{"formula": "U(SiPd)2 (I4/mmm, 115 K): Volume-averaged ordered U moment of the incommensurate sine-wave antiferromagnetic phase at 115 K under 0.8 GPa of in-plane uniaxial (not biaxial) compressive stress along [010]; it falls linearly from 2.0(1) muB/U at zero stress", "source": "lab-measured", "value [muB/U]": 1.5}